Take the bandgap of Mn15Si26 to be 0.7 eV. For Mn(SbO2)2, the bandgap is 2.65 eV.